- C (R-3m): Formation energy of one carbon vacancy in graphite (energy cost, positive; uncertainty 0.5 eV), from Thrower and Mayer's 1978 review of experiments: value (lab-measured) 7 eV
- LaGaO3 (Pnma, powder): Approximate octahedral crystal-field splitting of the 3d levels of low-spin Co3+ substituting for Ga in LaGa1-xCoxO3 (x below 0.1); a d-level splitting of the dopant, not the host's band gap: value (lab-measured) 2 eV
- GaSe (P63/mmc): Height above the valence band top of the deep acceptor level that governs hole transport in As-doped p-type GaSe, from Hall effect measurements (positive is into the gap; As amount and site not stated): value (lab-measured) 0.54 eV
- KCl (Fm-3m, 8 K): Photon energy of the first peak in the excitation spectrum of Cs-impurity core-valence luminescence in K0.70Cs0.30Cl (30% of K replaced by Cs) at 8 K: excitation out of the Cs 5p core level, which lies below the Cl 3p valence band; this is not the band gap: value (lab-measured) 15.3 eV
- ZnO (P63mc, film): Band-gap bowing parameter b of wurtzite ZnO1-xSx (S replacing O, x from 0 to 0.18); positive b means the gap lies b*x*(1-x) below the straight line from ZnO to ZnS: value (lab-measured) 2.91 eV
- InSb (F-43m): Activation energy for nitrogen diffusion in InSb1-xNx made by nitrogen implantation, from depth profiles after anneals at 250-350 degC (±0.04 eV); the authors attribute it to interstitial N, with about 62% of the N in In-N bonds: value (lab-measured) 0.55 eV
- TiH2 (Fm-3m): Effective activation enthalpy for hydrogen diffusion (jumps from filled to vacant tetrahedral sites) in TiH1.65, where 17.5% of the H sites are vacant; a migration barrier, not a vacancy formation energy: value (lab-measured) 0.55 eV
- GeO2 (P42/mnm, film): Photon energy of the green room-temperature cathodoluminescence peak of undoped rutile GeO2, which the authors attribute to oxygen-vacancy-related centres on the basis of earlier work. It is an emission energy, well below the film's band gap of about 4.75 eV, and not a shift of the gap: value (lab-measured) 2.38 eV
- AgGaSe2 (I-42d): Experimental band-gap bowing parameter b of Ag1-xCuxGaSe2, defined by Eg(x) = x Eg(CuGaSe2) + (1-x) Eg(AgGaSe2) - b x(1-x); positive means the gap lies below the linear average: value (lab-measured) 0.28 eV
- CdTe (F-43m): Hole-trap level above the valence band maximum seen only in Cl-doped CdTe, assigned to the chlorine A centre (Cl on a Te site paired with a Cd vacancy), not the isolated Cl donor; uncertainty 0.01 eV: value (lab-measured) 0.12 eV
- Cd (P63/mmc): Enthalpy of formation of one Cd monovacancy in cadmium (positive: energy needed to create it), from positron lifetimes analysed with the trapping model, whose assumptions the authors find poorly met; uncertainty 0.04 eV: value (lab-measured) 0.39 eV
- CdTe (F-43m, zincblende): shear deformation potential b, earlier experiment: value (lab-measured) -1.4 eV
- GaSb (F-43m, nanostructure): Band gap of metastable wurtzite GaSb (nanowire shell), about 0.1 eV wider than the 0.75 eV measured in the same way on the zinc-blende GaSb segment of the same nanowire: value (lab-measured) 0.84 eV
- ZnS (F-43m): Bowing parameter b of the direct band gap of ZnS(x)Se(1-x) alloys, defined by Eg(x) = linear average of the ZnS and ZnSe gaps - b x(1-x); positive b puts the gap below the linear average: value (lab-measured) 0.6 eV
- GaN (P63mc, film): Valence band offset to AlN (height of the film's valence band maximum above AlN's) of wurtzite GaN with 15% of the Ga replaced by Sc; it rises with Sc content, from 0.42 eV for pure GaN on AlN: value (lab-measured) 0.95 eV
- AlCuSe2 (I-42d, film, 77 K): Bowing of the band-edge (A) exciton energy of CuAl(1-x)Ga(x)Se2 over x = 0 to 1, as the coefficient c in E = (1-x)E(CuAlSe2) + xE(CuGaSe2) + c x(1-x); negative means the alloy lies below the straight line between the end members: value (lab-measured) -0.26 eV